CsPb2Cl3.57Br1.43 has a 4.1 eV bandgap.

What is the bandgap of Cs? It has none, as it is a metal.

For Cs₂Tl₂Cl₆, the bandgap is around 2.5 eV.

For Cs3Sb1.86Bi0.14Cl9, Eg = 2.88 eV.